Consider ErV₂BiO₈, which has a band gap of 2.63 eV.

E_g(C₁₈H₄₂Bi₂I₉N₃) = 2.02 eV.

The band gap of Bi₃In₅ is 0 eV, as it is metallic.

Another example is BaBi₂Nb₂O₉, with a band gap of 3.3 eV.